Sn0.97Ni0.03O2 is a wide-gap material whose forbidden gap is 3.76 eV. For trinickel aluminide, the forbidden gap is zero. For MgTi(NiSb)2, Eg = 0.22 eV. For nickel orthotellurate, Eg = 2.6 eV. Nickel oxide is a wide-gap material. Its forbidden gap is approximately 3.85 eV. Nickel monosilicide is metallic, so its forbidden gap is 0 eV. LaNi2Ge2 is a metallic conductor, and has no forbidden gap. What is the forbidden gap of Ni21Zr8? It has none, as it is a metal. Molybdenum nickel boride (Mo2NiB2) is a metallic conductor, and has no forbidden gap. What is the forbidden gap of RbNi2Se2? It has none, as it is a metal.